CoS2 (Pa-3): Fraction x of S replaced by Se in Co(S1-xSex)2 at which the ferromagnetic Curie temperature, falling with x, reaches zero | measured | value 0.12 fraction of S sites